composition & method & value [degC] \\
\hline
VO2 (P42/mnm, film): Insulator-to-metal transition temperature (V-V paired monoclinic to rutile) on heating, in a uniformly co-sputtered film with 2.7% of V replaced by Ta (39.8 degC on cooling); lowered from 62-66 degC on heating in comparable undoped films, though by less when less oxygen is supplied during deposition & experiment & 49.9 \\
TiPd (Pmma): Martensite start temperature (cubic B2 to orthorhombic B19, on cooling) of TiPd with 6% of the Ti replaced by Zr (3 at% Zr), lowered from 527 degC in undoped TiPd & experiment & 491 \\
CuNi2Sn (Fm-3m, polycrystal): Temperature at which the orthorhombic 2H phase (beta-Cu3Ti type, Pmmn) reverts to the cubic D03 phase (Fm-3m) on heating, in Ni-17.5Cu-25Sn (at.%), which is richer in Ni than Ni2CuSn (25 at.% Cu). The alloy is all cubic above it, and the two phases coexist below it & experiment & 671 \\
CdCO3 (R-3c, powder): Critical temperature of Cd/Mg cation ordering in Cd0.5Mg0.5CO3 annealed at 1 GPa, from the dolomite-type ordered phase (R-3) below to the disordered calcite-type phase (R-3c) above & experiment & 702 \\